For V6C5, the band gap is zero. For K2V3O8, the band gap is 0.5 eV. VI3 and TbV2BiO8 have band gaps of 0.7 and 2.62 eV, respectively. The band gap in V2O3 amounts to 0.6 eV. How wide is the band gap in TmVO4? It's 3.7 eV.